Bandgap
- Mg(SbO₃)₂: 4.05 eV
- MgBi₂O₆: 1.8 eV
- Mg(ScSe₂)₂: 2.3 eV
- Mg₃N₂: 2.8 eV